Tl₇Sb₂
Band gap: 0 eV

Tl₃NbS₄
Band gap: 2.58 eV

Tl₄PbTe₃
Band gap: 0.19 eV

TlMo₆S₈
Band gap: 0 eV